composition, source, unit cell
"NdCoGe3 (I4mm, powder, BaNiSn3-type tetragonal, 1.8 K)", measured, "a = 4.264 Å, c = 9.751 Å"
"Mg3Si4O10(OH)2 (P-1, powder, triclinic talc, 300 K)", measured, "a = 5.291 Å, c = 9.455 Å"